| Compound | Band gap (eV) |
|---|---|
| CdO | 0.84 |
| Te2P2O9 | 4.3 |